CuAlBr2Cl2 is a wide-gap material with a bandgap of around 4.39 eV. Another example is CsSnBr2Cl, with a bandgap of 2.1 eV. The conduction band of C8H6Cl2N2 lies 3.8 eV above its valence band. Take the bandgap of HgCl2 to be 4.4 eV. BiTeCl has a bandgap of about 0.7 eV. SrCl2 has a bandgap of approximately 7.5 eV. The bandgap of Bi4ClI3O4 (1.81 eV) is narrower than that of Rb2TeCl6 (2.38 eV). For Zn2NCl, the bandgap is around 3.21 eV. CeClO has a bandgap of 3.05 eV.